Rb2Sn4S9 (Eg = 2.56 eV) is a semiconductor. Another example is CuCrSnSe4, with a band gap of 0.5 eV. What is the band gap of NaSn2As2? It has none, as it is a metal. CaSnN2 has a band gap of 2.3 eV.